LuRuB2 is a metal, with no energy gap.

Bi(BO2)3 has a 4.55 eV energy gap.